BaTiS3 (E_g = 0.3 eV) is a narrow-gap material.

For Ti, the band gap is zero.

FeTi has no band gap: it is a metal.

Ti2In5 is a metallic conductor, and has no band gap.